Table 7. Bandgap of some solids
Material	Eg (eV)
Cr₂S₃	0.9
CrAsRh	0
Ba₂Cr₄GeSe₁₀	0.64
MnCr₂O₄	2.5
Na₂Cr₃As₃	0
YCr₆Ge₆	0
Cr₂₃C₆	0
CsAgPSe₃	2.55
Cs₃Sb	1.6
CsCdInTe₃	1.78